Sr₅Nb₄O₁₅ is a wide-gap material with a band gap of around 4.04 eV. The valence and conduction bands of NbAgSe₂O₇ are separated by 3.12 eV.